The accepted value for the band gap of PrSF is about 2.6 eV.

The valence and conduction bands of Sr₂ZnGe₂OS₆ are separated by approximately 3.3 eV.

Cu₃AsS₃ has a band gap of 1.0 eV.

The conduction band of GeV₄S₈ (F-43m) lies 0.3 eV above its valence band.